CaNi3 is a metal (Eg = 0 eV). Another example is CaBi4Ti4O15, with a bandgap of 3.36 eV. The bandgap of Ca3B6Rh8 is 0 eV, as it is metallic. For CaHg3, the bandgap is zero. Ca2PbO4 has a 2.94 eV bandgap. The conduction band of Ca6Sb0.94Bi1.06N2 lies approximately 1.1 eV above its valence band. CaAu5 is a metallic conductor, and has no bandgap. Ca has a bandgap of 0 eV. It is a metal. How wide is the bandgap in CaTa2O6? It's approximately 4.0 eV. Ca2Sn possesses a bandgap of 0.9 eV.